Take the bandgap of ScNiSb to be approximately 0.38 eV.

The accepted value for the bandgap of chromium antimony triselenide (CrSbSe3) is about 0.7 eV.

What is the bandgap of platinum diantimonide (PtSb2)? It is around 0.1 eV.

Another example is ruthenium diantimonide (RuSb2), with a bandgap of approximately 0.3 eV.